Another example is Eu4O4Se3, with a band gap of about 1.26 eV.

Gd2SeO2's band gap is 3.6 eV.

The accepted value for the band gap of MgTiO3 is 3.7 eV.

CoCr2O4 is known to have a band gap of 2.5 eV.